Another example is NaSb, with a band gap of 0.82 eV. $E_g$(Na2ZnGe2S6) = 3.25 eV. It takes 5.9 eV to lift an electron across the band gap of sodium iodide. How wide is the band gap in Na2SrSnS4? It's approximately 3.12 eV. Cs2NaYI6 possesses a band gap of 3.65 eV. The accepted value for the band gap of NaOsO3 is around 0.1 eV.